As measured, ScAlO3 (Pnma) is found to have a unit cell of a = 5.232 Å, b = 7.204 Å, c = 4.937 Å, 9.30 Å³ per atom. CaNiB0.97N0.94 (P4/nmm) was studied experimentally, and its unit cell equals a = 3.532 Å, c = 7.636 Å. CsCN7 (P212121, 200 K) was studied experimentally, and its unit cell equals a = 4.308 Å, b = 7.135 Å, c = 18.687 Å, 15.95 Å³ per atom. KRu4O8 (I4/m) was studied experimentally, and its unit cell equals a = 9.885 Å, c = 3.127 Å, 11.75 Å³ per atom. As measured, EuH6C6O8 (P-1, 296 K) is found to have a unit cell of 10.53 Å³ per atom. As measured, LaFeO3 (Pnma, powder, orthorhombic perovskite, Pnma setting) is found to have a unit cell of a = 5.563 Å, b = 7.843 Å, c = 5.552 Å. As measured, C11H9B (P21/c, 108 K) is found to have a unit cell of 9.31 Å³ per atom. As measured, NiWO4 (P2/c, powder) is found to have a unit cell of a = 4.599 Å, b = 5.661 Å, c = 4.907 Å.